Band gap
- Mg: 0 eV
- HgMg2: 0 eV
- CeMg3: 0 eV
- MgMo6S8: 0 eV
- Mg3As2: 2.6 eV
- Mg3Sb2: 0.82 eV